Ce3Cl(SiS4)2 is a semiconductor. Its band gap is 2.77 eV.

Ir4Sc5Si10 is a metallic conductor, and has no band gap.

Li2In2SiSe6 is a semiconductor whose band gap is about 2.54 eV.

Cu1.92Zn0.98Ge0.18Si0.85Se4 is a semiconductor. Its band gap is around 1.95 eV.